Laboratory data

compound & method & standard entropy [J/(mol K)] \\
\hline
NbB2 (P6/mmm, 298.15 K) & experiment & 38 \\
Cr3C2 (Pnma, 298 K) & experiment & 86 \\
Tl3AgTe2 (P21/c, give or take 1.2, at 298 K, by electromotive force measurements) & experiment & 340 \\
Fe1.04Se (P4/nmm, 298.15 K) & experiment & 72 \\
NH4Al(SO4)2 (P321, 298.15 K) & experiment & 216 \\
Cs4PbI6 (R-3c, powder, 298.15 K) & experiment & 660 \\
ZnO (P63mc, 298.15 K) & experiment & 43 \\
DyI3 (R-3, 298.15 K) & experiment & 233 \\
SiO2 (P3221, 298.15 K) & experiment & 41 \\
PbMoO4 (I41/a, 298.15 K) & experiment & 162 \\
CrN (Fm-3m, 298 K) & experiment & 38 \\
MgH14SO11 (P212121, powder, 298.15 K) & experiment & 376 \\
FeS (P-62c, 298.15 K) & experiment & 60 \\
AgBr (Fm-3m, 298.15 K) & experiment & 107 \\
Al0.995Fe0.005HO2 (Pnma, 298.15 K) & experiment & 35 \\
Ni3S2 (R32, 298.15 K) & experiment & 133 \\